[lab-measured] Sr2MnZn2As2O2 (I4/mmm): unit cell = a = 4.126 Å
[lab-measured] RbFeSe2O7 (R-3m): unit cell = a = 5.339 Å, c = 41.206 Å, 15.41 Å³ per atom
[lab-measured] H4SO5 (P21/c, 160 K): unit cell = 9.63 Å³ per atom
[lab-measured] SrV3O7 (Pmmn, 225 K): unit cell = a = 5.295 Å, b = 10.534 Å, c = 5.295 Å, 13.43 Å³ per atom
[lab-measured] VN (Fm-3m): unit cell = a = 4.128 Å, 8.79 Å³ per atom
[lab-measured] Cu0.405Ag0.595I (F-43m): unit cell = a = 6.332 Å
[lab-measured] Tb3Ir2Ge3 (Cmcm): unit cell = a = 4.294 Å, b = 10.487 Å, c = 14.237 Å
[lab-measured] CeAl2 (Fd-3m): unit cell = a = 8.05 Å, 21.74 Å³ per atom
[lab-measured] Mg1.930Cr0.120Si0.945O4 (Imma): unit cell = a = 5.691 Å, b = 11.464 Å, c = 8.241 Å
[lab-measured] TbH3O3 (P63/m): unit cell = a = 6.308 Å, c = 3.6 Å, 8.86 Å³ per atom
[lab-measured] BaRuO3 (P63/mmc, 4-layer polytype, powder): unit cell = a = 5.732 Å, c = 9.506 Å
[lab-measured] RbPrS2 (R-3m): unit cell = a = 4.221 Å, c = 22.897 Å
[lab-measured] TeH8C4I2 (P21/c, 150 K): unit cell = 14.74 Å³ per atom
[lab-measured] PdGe (Pnma, powder): unit cell = a = 5.8 Å, b = 3.5 Å
[lab-measured] Zr2Ni12P7 (P-6): unit cell = a = 8.994 Å, c = 3.575 Å, 11.93 Å³ per atom
[lab-measured] Gd2In (P63/mmc): unit cell = a = 5.413 Å, c = 6.756 Å, 28.57 Å³ per atom
[lab-measured] Ti(SnO2)2 (P42/mbc): unit cell = a = 8.492 Å, c = 5.923 Å
[lab-measured] Yb2O2CN2 (P-3m1, powder): unit cell = c = 8.115 Å
[lab-measured] Mg2B4Ru5 (Pbam): unit cell = a = 8.376 Å, b = 10 Å, c = 2.954 Å, 11.25 Å³ per atom
[lab-measured] NiCoScSbO6 (R3, 100 K): unit cell = a = 5.192 Å, c = 14.009 Å
[lab-measured] SrLa(FeO3)2 (R-3c): unit cell = a = 5.515 Å, c = 13.429 Å
[lab-measured] Cd0.95Au1.05 (Pmma): unit cell = c = 4.855 Å
[lab-measured] BaFe2Se2O (Pmmn, powder, 275 K): unit cell = a = 4.134 Å, b = 9.852 Å, c = 6.72 Å
[lab-measured] RbNiBr3 (P63/mmc): unit cell = a = 7.268 Å, c = 6.208 Å, 28.40 Å³ per atom